composition	unit cell (experimental)
EuMn7O12 (C2/m, powder, 100 K)	c = 7.475 Å
Ag3PO4 (P-43n)	a = 6.026 Å, 13.68 Å³ per atom
LaMg2 (Fd-3m)	a = 8.774 Å, 28.14 Å³ per atom
C2H9O8N11 (C2/c, 298 K)	9.46 Å³ per atom
Dy4O4Se3 (Cmcm, powder, 295 K)	a = 3.832 Å
C17H15N5O2 (P1, 120 K)	a = 4.762 Å, b = 5.812 Å, c = 13.563 Å
LiUPH8O10 (P4/n)	a = 6.955 Å, c = 9.139 Å, 10.53 Å³ per atom
H4C6NClO2 (P-1, 90 K)	11.01 Å³ per atom
RbBe2BO3F2 (C2)	12.54 Å³ per atom
Ti4Ir2O (Fd-3m, powder, 298 K)	a = 11.629 Å
HoPdAl (P-62m, 295 K)	a = 7.186 Å, c = 3.932 Å
Ba2NaCu3S5 (C2/m, 293 K)	21.35 Å³ per atom